Gap
- Rb2PdC2: 2.77 eV
- Th2C3: 0 eV